Reported measurements

[experimental] LiIn (Fd-3m, from LiIn to In, by coulometric titration, for Li): electrode voltage = 0.62 V
[experimental] Li2Sn5 (P4/mbm, between Li₂Sn₅ and β-Sn, by galvanostatic cycling at low current, for Li): electrode voltage = 0.75 V
[experimental] Li2Sb (P-62c, between Li₂Sb and Sb, at room temperature, from plateaus in the voltage curve, for Li): electrode voltage = 0.956 V